Na3Si17
Gap: 0 eV

Ca2Si5N8
Gap: 4.96 eV

Ir3Si5
Gap: 1.2 eV

SrSiN2
Gap: 4.2 eV

Si
Gap: 1.12 eV

LaRu3Si2
Gap: 0 eV

LiLaSiS4
Gap: 3.71 eV

Sr2Si5N8
Gap: 4.68 eV

Ir4Si10Y5
Gap: 0 eV

Si0.046Ge0.945Sn0.009
Gap: 0.7 eV